CsNiI₃ possesses a bandgap of approximately 1.47 eV. CeNiSi₂ is a metal, with no bandgap. BiNiO₃'s bandgap is around 1.1 eV. RbNi₂Se₂ is metallic, so its bandgap is 0 eV. Ni₄Mo is a metal ($E_g$ = 0 eV). What is the bandgap of NiMn? It has none, as it is a metal. LaNiC₂ has a bandgap of 0 eV. It is a metal. ZrNiSn's bandgap is approximately 0.46 eV. The valence and conduction bands of Ni(CN)₂ are separated by about 2.0 eV. What is the bandgap of ZrNi₂Al? It has none, as it is a metal.